Experimental results

## CuInTe2 (I-42d, at room temperature, by ultrasonic pulse-echo, on a polycrystal)
Lab-measured results
longitudinal speed of sound: 3.5 km/s

## SnO2 (P42/mnm)
Lab-measured results
longitudinal speed of sound: 7 km/s

## ZrCoSb (F-43m, polycrystal, 96% dense)
Lab-measured results
longitudinal speed of sound: 5.5 km/s

## VSi2 (P6422, by ultrasonic measurement)
Lab-measured results
longitudinal speed of sound: 8.8 km/s

## Cu (Fm-3m, polycrystal, 295 K)
Lab-measured results
longitudinal speed of sound: 4.8 km/s

## SiO2 (C2/c)
Lab-measured results
longitudinal speed of sound: 8.2 km/s

## WC (P-6m2, ceramic, 98.5% dense)
Lab-measured results
longitudinal speed of sound: 7.2 km/s

## CrAgSe2 (R3m, 295 K)
Lab-measured results
longitudinal speed of sound: 3.7 km/s

## LiCl (Fm-3m, 298 K)
Lab-measured results
longitudinal speed of sound: 5.3 km/s

## Mg2Si0.79Sn0.2Sb0.01 (Fm-3m, 295 K)
Lab-measured results
longitudinal speed of sound: 7 km/s

## CoCu2SnS3Se (I-42m, 97% dense, 295 K)
Lab-measured results
longitudinal speed of sound: 4.4 km/s

## ZrCoBi (F-43m, polycrystal, 295 K)
Lab-measured results
longitudinal speed of sound: 4.6 km/s

## Zn2SiH2O5 (Imm2)
Lab-measured results
longitudinal speed of sound: 5.6 km/s